Take the bandgap of YbNbO₄ to be about 4.9 eV. It takes around 1.35 eV to lift an electron across the bandgap of YbMnO₃. The conduction band of Yb₂S₃ lies 2.38 eV above its valence band. YbPdCu₄ has a bandgap of 0 eV. It is a metal. For NaYbO₂, E_g = 4.5 eV. The bandgap of Yb is 0 eV, as it is metallic. The conduction band of LaYbS₃ lies around 1.6 eV above its valence band. YbCu₂Si₂ is a metal, with no bandgap. YbFe₄Sb₁₂ is a metal, with no bandgap. YbAs has no bandgap: it is a metal.